It takes 2.71 eV to lift an electron across the band gap of Bi3SbO7.

For ZnBi12O20, the band gap is about 2.69 eV.

Bi2W2O9 exhibits a band gap of about 3.0 eV.

BiPdSe is a metal (Eg = 0 eV).